| Compound | Band-gap energy (eV) |
|---|---|
| RbHgSbSe3 | 1.75 |
| Hg2Cl2 | 3.5 |
| HgIn2S4 | 2.0 |
| Hg2Nb2O7 | 1.8 |
| YHg3 | 0 |
| Hg3Te2Cl2 | 2.63 |
| Hg2GeSe4 | 1.17 |
| Hg0.85Mn0.15Se | 0.41 |
| KHg2 | 0 |
| Cd0.245Hg0.755Te | 0.14 |